The band gap in Ba1.764H2.529I amounts to 3.1 eV.

The valence and conduction bands of Ba1.724H2.447Cl are separated by 3.1 eV.

C₁₈H₁₀Cl₂O₂S₂ is a semiconductor. Its band gap is about 2.08 eV.

For Ba1.812H2.618Br, $E_g$ = 3.1 eV.

For C₃₀H₃₈N₂O₂S₂, $E_g$ = 2.52 eV.

It takes 2.45 eV to lift an electron across the band gap of YH₃.